| compound | unit cell, measured |
|---|---|
| CON6 (Pnma, 150 K) | a = 5.431 Å, b = 5.797 Å, c = 13.8 Å, 13.58 Å³ per atom |
| Mn5Si0.2P0.8B2 (I4/mcm, 295 K) | a = 5.546 Å, c = 10.469 Å |
| V1.8Cr0.2S3 (C2/m, 295 K) | b = 3.284 Å |
| C6H5ON3S (P21) | 10.86 Å³ per atom |
| NdPdSn (Pnma, polycrystal) | c = 7.951 Å |
| LaPt2Si2 (P4/nmm, CaBe2Ge2-type tetragonal) | a = 4.282 Å, c = 9.827 Å |
| FeMo2S4 (Cc) | 16.30 Å³ per atom |
| Si(PbS2)2 (P21/c) | a = 6.472 Å, b = 6.634 Å, c = 16.832 Å |
| C6H4N3Se2S2 (P21/c, 293 K) | 9.80 Å³ per atom |
| Ba2MgB2O6 (R-3m) | a = 5.343 Å, c = 16.52 Å, 12.38 Å³ per atom |
| SnP2O7 (Pa-3) | a = 8.25 Å, 14.04 Å³ per atom |
| Mo3Sb7 (Im-3m, polycrystal) | a = 9.568 Å |
| BaAg2SnS4 (I222) | a = 6.885 Å, b = 7.122 Å, c = 8.136 Å |
| ZrPd2In (Fm-3m, polycrystal) | a = 6.553 Å |
| Zn11B8Rh18 (P4/mbm) | a = 17.712 Å, c = 2.864 Å, 12.14 Å³ per atom |
| Li3Ca0.719Sr0.281MnN3 (R-3, 295 K) | a = 5.773 Å, c = 18.695 Å |
| Mn2C7S2O7 (P212121, 293 K) | a = 6.853 Å, b = 10.058 Å, c = 17.306 Å, 16.57 Å³ per atom |
| BaSnF4 (Fm-3m) | a = 6.208 Å |
| MnCl2C6N10H6 (C2/c, monoclinic I2/a, I2/a setting, 180 K) | a = 6.67 Å, b = 21.926 Å, c = 7.718 Å |
| NaH2CSCl3O4 (P21/c, 291 K) | 15.99 Å³ per atom |
| C7H3F2N (P21/m, 172 K) | 11.80 Å³ per atom |
| H8C2SeN4O4 (P-1, 293 K) | 9.86 Å³ per atom |
| K3AsSe3 (P213) | a = 9.71 Å |
| BaPo (Fm-3m) | a = 7.119 Å |